Forbidden gap
- Al1.04In0.96P2: 2.3 eV
- Ti₂Te₂P: 0 eV
- aluminum phosphate (AlPO₄): 8.1 eV
- CsCuPSe₃: 2.44 eV
- Ga0.2In0.8P: 1.54 eV
- sodium tetrathiophosphate (Na₃PS₄): 4.05 eV
- scandium orthophosphate: 7.2 eV
- SrZn₂P₂: 1.7 eV
- Cs₆Sn₂Se₄(PSe₅)₂: 2.09 eV
- SrCd₂P₂: 1.29 eV